Laboratory data

In the laboratory, C9H6N2 (P-1, 295 K) shows a unit cell of 11.19 Å³ per atom.

In the laboratory, C16H14IN3O2 (P1, 293 K) shows a unit cell of 10.90 Å³ per atom.

In the laboratory, K3NbO8 (I-42m, powder) shows a unit cell of a = 6.803 Å.

According to lab measurements, Si6Cl10O7 (P21/m, 203 K) has a unit cell of 22.41 Å³ per atom.

According to lab measurements, Ce2Mn3Cu9P7 (P-6, 173 K) has a unit cell of a = 9.659 Å, c = 3.869 Å.

According to lab measurements, Sn2H2SO5F2 (P21/c) has a unit cell of 13.54 Å³ per atom.

According to lab measurements, Tm2Mn2O7 (Fd-3m, powder, 30 K) has a unit cell of a = 9.85 Å.

In the laboratory, Cs2UO2Cl4 (C2/m) shows a unit cell of a = 11.929 Å, b = 7.704 Å, c = 5.816 Å.